Table 2. Gap of some solids
Material	E_g (eV)
Bi2Pd(SeO3)4	2.06
Bi3O4Cl	2.8